Reported measurements

Q: What unit cell has been measured for Nd2ZnIrO6 (P21/c, powder, monoclinic double perovskite, P21/n setting, 300 K)?
A: a = 5.47 Å, b = 5.731 Å, c = 7.806 Å.

Task: give the experimental result for Ba4Ru3O10 (Cmce, 295 K).
Answer: unit cell a = 5.776 Å, b = 13.271 Å, c = 13.083 Å

Q: What unit cell has been measured for AgHg2PO4 (Pbam)?
A: a = 8.614 Å, b = 9.256 Å, c = 6.152 Å, 15.33 Å³ per atom.

Q: What unit cell has been measured for Ba0.9Sr0.1TiO3 (P4mm)?
A: a = 3.983 Å, c = 4.007 Å.

Task: give the experimental result for H3C2O2 (P21/c, 150 K).
Answer: unit cell 9.55 Å³ per atom

Task: give the experimental result for MnH18C6N2Cl4 (P21/c, 295 K).
Answer: unit cell 11.18 Å³ per atom

Task: give the experimental result for FeWO4 (P2/c).
Answer: unit cell 11.13 Å³ per atom

Task: give the experimental result for LuMnO3 (Pnma, powder, 8 K).
Answer: unit cell a = 5.785 Å, b = 7.282 Å, c = 5.19 Å

Q: What unit cell has been measured for C12H10N3O6V (P21/c, 293 K)?
A: a = 14.497 Å, b = 7.371 Å, c = 14.625 Å.

Task: give the experimental result for Sr6FeC2N7 (P21212, 295 K).
Answer: unit cell a = 9.938 Å, b = 14.717 Å, c = 3.856 Å, 17.62 Å³ per atom

Q: What unit cell has been measured for BaTeW2O9 (P21, 293 K)?
A: 13.97 Å³ per atom.

Task: give the experimental result for NiHg (P4/mmm).
Answer: unit cell a = 2.985 Å, c = 3.14 Å, 13.99 Å³ per atom

Q: What unit cell has been measured for La1.6Y0.4MgTi0.998Mn0.002O6 (P21/c)?
A: a = 5.515 Å, b = 5.573 Å.

Task: give the experimental result for TiSe2 (P-3m1, 1T high-temperature phase, 300 K).
Answer: unit cell a = 3.539 Å, c = 6.008 Å

Task: give the experimental result for Li3Si3Ag2 (P42/nnm).
Answer: unit cell a = 6.055 Å, c = 6.164 Å, 14.12 Å³ per atom

Task: give the experimental result for PrPtCd (P-62m, powder).
Answer: unit cell c = 4.058 Å

Q: What unit cell has been measured for Au0.51Ni0.49Sn4 (Ccce)?
A: a = 6.424 Å, b = 11.522 Å, c = 6.384 Å.

Q: What unit cell has been measured for CeSbRh (Pnma, 293 K)?
A: a = 7.416 Å, b = 4.618 Å, c = 7.858 Å, 22.42 Å³ per atom.

Task: give the experimental result for TaB (Cmcm, polycrystal).
Answer: unit cell a = 3.279 Å, b = 8.67 Å, c = 3.155 Å

Q: What unit cell has been measured for LuFe0.85Co0.15O3 (Pnma, doped, orthorhombic perovskite, Pbnm setting)?
A: a = 5.537 Å.

Q: What unit cell has been measured for Ba3BiIr2O9 (C2/c)?
A: 15.17 Å³ per atom.

Task: give the experimental result for NaGaAs2O7 (P21/c, NaAlAs2O7 type, monoclinic, P21/c setting, 293 K).
Answer: unit cell a = 6.987 Å, b = 8.266 Å, c = 9.677 Å

Q: What unit cell has been measured for NaCrF3 (P-1, powder, triclinic NaCuF3 type, 298 K)?
A: a = 5.51 Å, b = 5.692 Å, c = 8.189 Å.

Task: give the experimental result for Mg0.515Zn0.485SiN2 (Pna21, wurtzite-type superstructure, orthorhombic, 293 K).
Answer: unit cell a = 5.263 Å, b = 6.367 Å, c = 5.008 Å